| Material | Band gap (eV) |
|---|---|
| Sr2V2O7 | 2.97 |
| Cs2LiVO4 | 3.7 |
| V3N | 0 |
| RbVO3 | 3.1 |